BaSnS₂ is a semiconductor whose gap is around 2.4 eV.

SnS0.34Se1.66 has a gap of 1.41 eV.

It takes approximately 1.38 eV to lift an electron across the gap of Ag₂HgSnS₄.

It takes 1.03 eV to lift an electron across the gap of Ba₃Fe₂O₅Cu₂S₂.